Consider GdSF, which has a bandgap of approximately 2.53 eV. The bandgap in Tl3VS4 amounts to about 1.8 eV. Ca2SnS4's bandgap is 2.32 eV. For Rb2AgPS4, $E_g$ = 2.6 eV. Consider SbI3(S8)3, which has a bandgap of 2.52 eV. Another example is Na6Si3S8O, with a bandgap of around 3.57 eV.